Some typical values of the forbidden gap are 0.25 eV for Pb0.97Ge0.03Se, 2.96 eV for Sr3Ge2O4Se3, 1.0 eV for barium digermanide (BaGe2), 0 eV for SrNi2Ge2, 0.5 eV for ZrGeTe4, 2.23 eV for RbBiGeS4, 2.04 eV for Cu1.97Zn0.98Ge0.09Si0.93Se4, 0 eV for lanthanum monogermanide, 3.15 eV for Ca2GeGa2S6O and 0.79 eV for Mg2Ge0.2Si0.8.